Zinc diarsenide has a 0.92 eV forbidden gap. Going from ZnGa₂GeN₄ to BaZnBO₃F, the forbidden gap rises from 3.02 eV to 5.56 eV. It takes about 1.8 eV to lift an electron across the forbidden gap of ZnCe₆Si₂S₁₄.